Band gap
- ScBr3: 3.5 eV
- Cu3ScS3: 1.86 eV
- ZnSc2S4: 2.1 eV
- KSc(SeO3)2: 5.4 eV